Some typical values of the band gap are 1.0 eV for Fe2Mo3O8 and 0 eV for UFe2Ge2.